What is the band gap of Ce3Al11? It has none, as it is a metal.

CeCrGe3 is a metal, with no band gap.